The band gap of KMo₆S₈ is 0 eV, as it is metallic. Mo₂Re is a metal (E_g = 0 eV). Ag₂MoO₄ exhibits a band gap of about 3.38 eV. ZrMo₂ has no band gap: it is a metal. TlMo₆Se₈ is metallic, so its band gap is 0 eV. For MoWS₄, the band gap is 1.4 eV. What is the band gap of HfMo₂? It has none, as it is a metal. SiMo₃ is metallic, so its band gap is 0 eV. For AgMo₆Se₈, the band gap is zero. NdMo₆S₈ has no band gap: it is a metal.